For InGaS₃, Eg = 2.73 eV. The gap of LiLa₃SnS₇ (2.4 eV) is narrower than that of cadmium thioaluminate (CdAl₂S₄) (4.2 eV). For HfS1.81Te0.19, the gap is 0.88 eV. What is the gap of CsCuS₆? It is about 2.2 eV. In2FeS3.6Se0.4 is a semiconductor with a gap of 1.33 eV.